Forbidden gap
- Ca₃Cu₂O₄Cl₂: 1.4 eV
- CaLa₂Ti₃O₁₀: 3.4 eV
- calcium magnesium silicide (CaMgSi): 0.26 eV
- calcium metastannate: 4.4 eV
- calcium fluoride (CaF₂): 12.0 eV
- Ca₅MnPb₃: 0 eV
- Ca₅Al₂Sb₆: 0.5 eV
- dicalcium lead tetraoxide: 2.94 eV
- Na₂Ca₂(CO₃)₃: 6.05 eV
- calcium diiodide: 6.0 eV